Table 1. Forbidden gap of some solids
Material	$E_g$ (eV)
copper cadmium tin selenide (Cu2CdSnSe4)	0.94
GaTe0.65Se0.35	1.8